Measured properties

| compound | value [at.% Zn], lab-measured |
|---|---|
| Zr (P63/mmc, 923 K): Solubility limit of Zn in hcp alpha-Zr at 650 °C, next to a ZnZr layer, in atomic percent Zn (±0.3) | 0.76 |
| Al2Cu (I4/mcm): Approximate solid solubility limit of Zn in theta-Al2Cu at 550 °C (percent of all atoms), from the measured Al-Cu-Zn isothermal section | 1 |
| V (Im-3m, 1073 K): Solid solubility limit of Zn in bcc V at 800 °C (the most Zn that dissolves at equilibrium; it rises with temperature) | 2.9 |